| Compound | Bandgap (eV) |
|---|---|
| Er₃GaS₆ | 3.08 |
| Ho₃GaS₆ | 3.03 |
| InGaS₃ | 2.73 |
| InGaZnO₄ | 3.5 |
| HgGa₂Se₄ | 1.95 |
| Ga0.75In0.25Sb | 0.5 |
| CuAl0.5Ga0.5O2 | 2.84 |
| AgGaGe₂Se₆ | 2.15 |
| Ga0.25Al0.75As | 2.0 |
| InGaZn₉O₁₂ | 3.02 |